The band gap is 0 eV for SrNi5As3, 1.88 eV for Sr2InO3CuSe, 0.25 eV for SrIr4In2Ge4, 4.68 eV for Sr2Si5N8, 2.96 eV for Sr2V2Se3O13 and 3.39 eV for SrMnGe2O6.